CsMg0.25W1.75O6 possesses a band gap of approximately 3.5 eV.

Mo0.91W0.09Te2 is a semiconductor. Its band gap is approximately 0.98 eV.